Experimental results

According to lab measurements, CsCuFeF6 (Fd-3m) has a unit cell of a = 10.377 Å.
According to lab measurements, SbPd2 (Cmc21) has a unit cell of a = 3.354 Å, b = 17.444 Å, c = 6.909 Å.
In the laboratory, Mg32Si16O63 (P1) shows a unit cell of 10.48 Å³ per atom.
In the laboratory, NpH16C4N8ClO6 (C2/c) shows a unit cell of 10.12 Å³ per atom.
According to lab measurements, Sr2LuReO6 (P21/c, powder) has a unit cell of b = 5.771 Å.
In the laboratory, ThMo2O8 (Pbca) shows a unit cell of a = 9.737 Å, b = 14.475 Å, c = 10.318 Å, 16.53 Å³ per atom.
According to lab measurements, CuP2 (P21/c) has a unit cell of a = 5.8 Å, b = 4.806 Å, c = 7.526 Å.
In the laboratory, C2SNOF (Pca21) shows a unit cell of a = 14.784 Å, b = 3.925 Å, c = 13.918 Å, 16.83 Å³ per atom.